Table 1. Band-gap energy of some solids
Material	E_g (eV)
LuCo3B2	0
UB12	0
B12Y	0
SnB2O3F2	5.1
Bi4B2O9	3.02
Ba2Cd(BO2)6	4.59
Ba2B5O9Cl	6.56
YMoB4	0.28
YPt2B2C	0
HoB6	0